The energy gap is 0 eV for tantalum disilicide (TaSi₂), 0 eV for chromium monosilicide, 0 eV for ditantalum silicide (Ta₂Si), 2.6 eV for Tl₂SiS₃, 0 eV for scandium monosilicide (ScSi) and 0 eV for La₅Si₃.